Bandgap
- Cs2Sn2IBr5: 1.71 eV
- CuInS1.2Se0.8: 1.16 eV
- Li2In2SiSe6: 2.54 eV
- Ca2InSbO6: 4.5 eV